Gap
- Sr₃GeOSe₄: 3.52 eV
- BTON (BaTaO₂N): 1.8 eV
- Ti(SnO₂)₂: 1.5 eV
- vanadium(III) oxide chloride (VOCl): 2.0 eV
- Zn0.76Ga0.24N0.24O0.76: 2.83 eV
- Sr2Ni0.8Zn0.2TeO6: 3.76 eV
- zinc hydroxide fluoride (Zn(OH)F): 3.6 eV
- Al₂O₃ (sapphire): 9.0 eV
- LSO (Lu₂SiO₅): 6.6 eV
- chromium trioxide: 2.0 eV